{"formula": "CdVO3 (Pnma)", "source": "experimental", "Curie temperature [K]": 24}
{"formula": "Nd (Fm-3m, by magnetic susceptibility)", "source": "experimental", "Curie temperature [K]": 29}
{"formula": "Al2Ho3 (P42/mnm)", "source": "experimental", "Curie temperature [K]": 40}
{"formula": "Mn2In2O7 (Fd-3m, roughly, from the spontaneous magnetisation)", "source": "experimental", "Curie temperature [K]": 121}
{"formula": "SmN (Fm-3m, by SQUID magnetometry, on a film)", "source": "experimental", "Curie temperature [K]": 27}
{"formula": "LaCo13 (Fm-3c)", "source": "experimental", "Curie temperature [K]": 1318}
{"formula": "Pr5Si4 (P41212)", "source": "experimental", "Curie temperature [K]": 40}